Consider ScV0.3P0.7O4, which has a forbidden gap of 3.94 eV.

Ni₂P is a metallic conductor, and has no forbidden gap.